The valence and conduction bands of Li2La2Ti3O10 are separated by 3.64 eV. The accepted value for the bandgap of Sr2WO5 is 4.0 eV. The accepted value for the bandgap of Bi4Br3IO4 is 2.02 eV. The accepted value for the bandgap of Ba3Lu4O9 is 5.64 eV. For BaGeOS2, the bandgap is 4.43 eV. How wide is the bandgap in U3F12(H2O)? It's approximately 3.8 eV.